Take the bandgap of Na0.35K0.65AsSe2 to be approximately 2.01 eV. With a bandgap of around 2.48 eV, NaInS0.5Se1.5 is a semiconductor. Na(FeSb3)4 is a metal, with no bandgap. The accepted value for the bandgap of Na0.75Cu0.25In5S8 is 1.85 eV.